Some typical values of the bandgap are 0 eV for MnB2, 0 eV for MnAlGe, 0 eV for NiMnSb, 0 eV for Mn2Al3, 1.56 eV for Lu2NiMnO6, 2.31 eV for Mn2As4H32S16N8, 1.6 eV for Tl2Mn2O7, 1.9 eV for BaMnSnS4, 0.7 eV for Mn15Si26 and 1.4 eV for La2MnNiO6.